Experimental results

U(Al2Fe)4 (I4/mmm, for Fe, 4.2 K) by measurement -> ordered moment 1.1 μB